What is the band gap of TbMo6Se8? It has none, as it is a metal.

Ta2Ge is a metal, with no band gap.

The conduction band of Ta0.5Hf0.5N0.5O1.5 lies 2.27 eV above its valence band.

SbTa3 has a band gap of 0 eV. It is a metal.